| Compound | Band gap (eV) |
|---|---|
| hafnium diselenide (HfSe2) | 1.13 |
| ytterbium(II) selenide (YbSe) | 1.35 |
| Ba2CoO2Ag2Se2 | 1.49 |
| La2Co2Se2O3 | 1.4 |
| Ag2SnSe3 | 0.81 |
| AgIn5Se8 | 1.1 |
| Pr4Se3O4 | 1.87 |
| KH3(SeO3)2 | 4.88 |
| Cu3NbS3.2Se0.8 | 2.43 |
| CZGSe (Cu2ZnGeSe4) | 1.63 |